V3Ir has no band gap: it is a metal.

V3Sb2 has a band gap of 0 eV. It is a metal.

The conduction band of strontium orthovanadate (Sr3V2O8) lies 3.75 eV above its valence band.

What is the band gap of tetravanadium heptoxide? It is approximately 0.15 eV.

Consider Cu3O4V, which has a band gap of 1.17 eV.

V3AsN is a metal, with no band gap.